Table 3. Band gap of some solids
Material	Eg (eV)
lead hexathiohypodiphosphate	2.57
As0.41P0.59	0.19